Zr0.9377Ba0.0623O2 (P42/nmc, nanostructure, 295 K) by measurement -> unit cell a = 3.596 Å, c = 5.176 Å
Mn3Cu0.5Ga0.5N0.91 (Pm-3m, 295 K) by measurement -> unit cell a = 3.895 Å
C48H16F8 (P21/c, 200 K) by measurement -> unit cell a = 26.541 Å, b = 8.061 Å, c = 14.582 Å
TmCuW2O8 (P2/c) by measurement -> unit cell 12.11 Å³ per atom
C10H8I2N2Pd (C2/c, 293 K) by measurement -> unit cell 13.17 Å³ per atom
Ir0.8Co0.2O2 (P42/mnm, film) by measurement -> unit cell a = 4.453 Å, c = 3.09 Å
BaO2 (I4/mmm) by measurement -> unit cell a = 3.78 Å, c = 6.77 Å, 16.12 Å³ per atom
SrC2 (I4/mmm) by measurement -> unit cell a = 4.11 Å
ZnP2H2O6 (R-3) by measurement -> unit cell a = 21.128 Å, c = 7.769 Å, 15.17 Å³ per atom
H6SN2O4 (P212121) by measurement -> unit cell a = 5.532 Å, b = 8.251 Å, c = 9.159 Å, 8.04 Å³ per atom
Mg3Nb6O11 (P-3m1) by measurement -> unit cell a = 6.042 Å, c = 7.468 Å, 11.80 Å³ per atom
La2(Zn2Ge)3 (P-62m, powder) by measurement -> unit cell a = 7.709 Å, c = 4.15 Å
Ti4.992Si2.416Al0.592 (P63/mcm) by measurement -> unit cell a = 7.505 Å, c = 5.177 Å
TaCoGa (P63/mmc) by measurement -> unit cell c = 7.95 Å
As2PbO6 (P-31m, powder) by measurement -> unit cell c = 5.504 Å
Ru0.7Pt0.3 (Fm-3m, nanostructure) by measurement -> unit cell a = 3.852 Å
Li2ThN2 (P-3) by measurement -> unit cell a = 6.398 Å, c = 5.547 Å, 13.11 Å³ per atom
LiMgPdGe (F-43m) by measurement -> unit cell a = 6.168 Å
V0.76Al0.24 (Im-3m) by measurement -> unit cell a = 3.06 Å
Li2CaGeO4 (I-42m) by measurement -> unit cell a = 5.141 Å, c = 6.595 Å
NdGd (R-3m, 9-layer polytype) by measurement -> unit cell a = 3.659 Å
Lu2CCl2 (P-3m1) by measurement -> unit cell a = 3.597 Å, c = 9.092 Å
GdCuSeO (P4/nmm) by measurement -> unit cell c = 8.677 Å
Ag2H4C4SO4 (P21/c, 296 K) by measurement -> unit cell 11.30 Å³ per atom
Fe8N (I4/mmm) by measurement -> unit cell a = 5.72 Å, c = 6.31 Å
V3As (Pm-3n, powder) by measurement -> unit cell a = 4.75 Å
Co21B6W2 (Fm-3m) by measurement -> unit cell a = 10.498 Å, 9.97 Å³ per atom
Gd2Cu2Cd (P4/mbm) by measurement -> unit cell a = 7.562 Å, c = 3.802 Å
LiInSe2 (I-42d, powder) by measurement -> unit cell a = 5.807 Å, c = 11.81 Å
C23H16O2S2 (Pccn, 293 K) by measurement -> unit cell a = 5.969 Å, b = 13.716 Å, c = 22.621 Å
Pb2ClOF (Cmme) by measurement -> unit cell a = 5.727 Å, b = 12.541 Å, c = 5.752 Å, 20.66 Å³ per atom
MgB2 (P6/mmm, powder) by measurement -> unit cell a = 3.086 Å, c = 3.528 Å